Cu(OH)Cl is characterized by a band gap of 2.4 eV. The band gap in Cs3Sb0.48Bi1.52Cl9 amounts to about 2.88 eV. What is the band gap of CsNiCl3? It is approximately 3.51 eV. The accepted value for the band gap of CsCl is 8.3 eV. CsMgCl3 has a band gap of approximately 8.5 eV. The band gap in C18H10Cl2O2S2 amounts to approximately 2.08 eV.